Experimental results

formula & method & value [cm-1] \\
\hline
BaTiO3 (Amm2, film, 295 K): Room-temperature frequency of the A1(2TO) mode in a (001) BaTiO3/SrTiO3 superlattice with equally thick layers and a period of 136 Å (about 17 Ba then 17 Sr planes); it falls as the period shortens & experiment & 278 \\
BaLiF3 (Pm-3m, 12 K): Centre of the Co2+ d-d emission band from 4T2(F) down to 4T1(F) at 12 K, in BaLiF3 with 0.44 mol% Co presumed on the Li site & experiment & 6670 \\
Sb2Te3 (R-3m, powder): Frequency of the A1g(1) Raman mode with 30% of the Sb replaced by Bi (Bi0.6Sb1.4Te3), down from a literature value of 70.6 cm-1 in pure Sb2Te3 & experiment & 66.5 \\
MoWS4 (P-6m2, film, 7 layers): Fall (redshift, +/-0.3) of the WS2-like out-of-plane A1g Raman mode in a 6-8 layer Mo0.6W0.4S2 film on going from Mo and W segregated into heterostructure-like layers (ALD supercycle of 24 cycles) to randomly mixed (supercycle of 2), at fixed composition. Positive means lower in the random alloy & experiment & 2 \\
BiIrSe (P213, 295 K): Highest totally symmetric (A, non-polar, S-dominated) Raman mode with all Se replaced by S (x = 1, isostructural IrBiS), at room temperature. An absolute wavenumber, not a shift from IrBiSe & experiment & 307.5 \\
ZnCu2GeSe4 (I-42m, film): Raman frequency of the sulfide-like mode (the highest line reported) in Cu2ZnGeSe4 with 27% of the Se replaced by S & experiment & 357 \\
AgCl (Fm-3m, film, 295 K): Blue shift (increase in energy) of the direct exciton absorption of rock-salt AgCl (direct transition, not the indirect fundamental gap) on going from ambient pressure to 50 kbar quasihydrostatic pressure at 295 K & experiment & 1900 \\
Cs2SiF6 (Fm-3m, powder, 300 K): Frequency of the strongest Raman line (A1g Si-F stretch) with all Cs replaced by K, i.e. in the cubic end member K2SiF6; up from 654 cm-1 in pure Cs2SiF6. End members only, no mixed crystal was measured & experiment & 658 \\
CdSe (F-43m, 300 K): LO phonon frequency of zincblende Cd1-xZnxSe at x = 0.82 (252.2 cm-1 in pure ZnSe; it rises with Zn content) & experiment & 244.6 \\
GeO2 (P3221, 295 K): Wavenumber of the highest extra Raman line, a Si-O-Ge bridge vibration absent from pure GeO2, in quartz-type GeO2 with 1.8% of the Ge replaced by Si & experiment & 1022.6 \\
GaAs (P63mc, nanostructure): E1(LO) phonon frequency of a wurtzite GaAs nanowire at the greatest uniaxial (not biaxial) compression along c, the compressive end of a strain range stated as ±2% and inferred from a k·p fit, up from 289.2 cm-1 unstrained, at room temperature & experiment & 292.2 \\
TiO2 (P42/mnm): Position of the higher-energy of two sub-gap infrared absorption bands (about 0.8 eV) from small polarons in rutile made n-type by Nb doping; hydrogen doping gives the same band & experiment & 6500 \\